For PrLuSe₃, the bandgap is about 1.56 eV.

LuC₂ is metallic, so its bandgap is 0 eV.